What is the forbidden gap of ScRh2? It has none, as it is a metal. For KSc(SeO3)2, the forbidden gap is around 5.4 eV.